What is the energy gap of Cs₅Cu₃Cl₆I₂? It is approximately 3.74 eV.

Going from silver orthoperiodate to lithium iodate (LiIO₃), the energy gap rises from 1.4 eV to 4.37 eV.

Tin(IV) iodate (Sn(IO₃)₄) has an energy gap of approximately 3.96 eV.